K2Pb3C3O9F2
Band gap: 4.32 eV

RbC8
Band gap: 0 eV